| composition | value [1/Mbar], lab-measured |
|---|---|
| U2InPt2 (P42/mnm, powder, 295 K): linear compressibility along a, -(1/a) da/dp | 0.22 |
| GdZn (Pm-3m): Logarithmic derivative of the paramagnetic Curie temperature Θ of ferromagnetic GdZn with hydrostatic pressure, dlnΘ/dP (negative: Θ falls on compression) | -0.1 |